BaSrTa2(NO2)2
Band gap: 1.95 eV

trititanium tetranitride
Band gap: 0.93 eV